With a band gap of about 6.2 eV, BaB2O4 is an insulator. BaO3Os is a metal (E_g = 0 eV). Li2BaSnS4 is a wide-gap material with a band gap of around 3.07 eV. The band gap of Ba2As1.25Sb0.75S5 is around 1.82 eV.